AgIn0.95Sn0.05O2's band gap is approximately 2.05 eV.

Take the band gap of SnSe0.67S0.3I0.03 to be about 0.97 eV.

Take the band gap of Li2MnSn3S8 to be 1.28 eV.

La3Ir4Sn13 is a metal (E_g = 0 eV).

What is the band gap of Cs2SnCl4.86Br1.14? It is 4.03 eV.

Tin monoxide (SnO) and Cs2SnCl5.6Br0.4 have band gaps of 0.7 and 3.87 eV, respectively.

CsInSn2S6 has a wider band gap (2.47 eV) than Ga2GeSnSe6 (1.98 eV).

Cs2SnCl2.97Br3.03 is characterized by a band gap of approximately 3.59 eV.